Ti0.95Sb0.05O2
Band gap: 3.1 eV

ZnSb
Band gap: 0.56 eV

Ca₅Al₂Sb₆
Band gap: 0.5 eV

TiIrSb
Band gap: 2.4 eV

CuSbPbS1.5Se1.5
Band gap: 1.06 eV

Ga0.877In0.123As0.112Sb0.888
Band gap: 0.58 eV